| Material | Eg (eV) |
|---|---|
| Mo6S3Br6 | 1.64 |
| HfS1.36Se0.64 | 1.66 |
| LiZnPS4 | 3.38 |
| Zn0.1Cd0.9Te0.1S0.9 | 2.16 |
| Ce4Si3S12 | 2.38 |
| Hf2Se3S | 1.35 |